Some typical values of the bandgap are 3.38 eV for zinc antimonate (ZnSb2O6), 0 eV for CeZn, 1.57 eV for Cd0.9Zn0.1Te, 2.32 eV for Zn0.88Mn0.12Te, 0 eV for UCo2Zn20, 2.12 eV for CsZnPrTe3, 1.56 eV for Cd0.908Zn0.092Te, 2.14 eV for SrZnSnSe4, 3.8 eV for Sr2Ni0.6Zn0.4TeO6 and 2.84 eV for Zn5In2S8.